CeIr2B2 is metallic, so its band gap is 0 eV. CeIrGe3 has a band gap of 0 eV. It is a metal.